LiCaAlF6 has a 12.65 eV band gap.

Consider LiLa3GeS7, which has a band gap of around 3.02 eV.

Li is a metal, with no band gap.

The accepted value for the band gap of LiGe2N3 is approximately 4.16 eV.

Li2Pt3B is a metal, with no band gap.

Li2SnS3 (E_g = 2.38 eV) is a semiconductor.